| Compound | E_g (eV) |
|---|---|
| Na2Ga2SiS6 | 3.93 |
| Ba2ZnS3 | 3.18 |
| calcium indium sulfide | 1.98 |
| Y6Ge2.5S14 | 1.71 |
| BaCu3InS4 | 2.02 |
| ZnSc2S2.8Se1.2 | 1.83 |